With a bandgap of about 3.47 eV, Na6ZnS4 is a wide-gap material. The bandgap in Na2IrO3 amounts to 0.42 eV. How wide is the bandgap in Na8Pb2(Ge2S6)2? It's 2.43 eV. Na3Sb ($E_g$ = 1.1 eV) is a semiconductor.